Table 9. Bandgap of some solids
Material	$E_g$ (eV)
SrSe	3.81
Li2BaSnSe4	2.18